Table 1. Band-gap energy of some solids
Material	$E_g$ (eV)
LaAl2Ge2	0
indium(III) hydroxide	5.15
C26H16	1.4
Bi2O2(BO2(OH))	2.85
CsH3(SeO3)2	4.77
Mn2As4H32S16N8	2.31